Table 3. Band gap of some solids
Material	$E_g$ (eV)
AgAlTe2	2.27
Ag	0
Rb2AgPS4	2.6
Ag2MoO4	3.38
NiAg2O2	0
AgHgAsS3	1.9